| Compound | $E_g$ (eV) |
|---|---|
| CsSnCl₃ | 2.8 |
| Cs | 0 |
| Cs₂MgSn₃Se₈ | 1.92 |
| CsAgTeS₃ | 2.4 |
| Cs₃AuP₂Se₈ | 2.24 |
| Cs₂InP₂S₇ | 3.24 |